Band gap
- PtCo: 0 eV
- Co(IO3)2: 3.7 eV
- CoLu3: 0 eV
- Co2Ge3Te3: 0.77 eV